How wide is the band gap in UFe4P12? It's 0.05 eV.

UPd2In is a metal, with no band gap.

The band gap of USb2 is 0 eV, as it is metallic.

UGa2 is a metallic conductor, and has no band gap.